Ca4Bi6O13 possesses a band gap of 2.82 eV.

The band gap is 2.39 eV in La2CrO6, against 1.75 eV in CuBi2O4.

The accepted value for the band gap of Li0.016Ni0.984O is approximately 3.85 eV.

Lanthanum lutetium oxide (LaLuO3) has a band gap of around 5.6 eV.

Lu0.5Yb0.5VO4 (E_g = 3.66 eV) is a wide-gap material.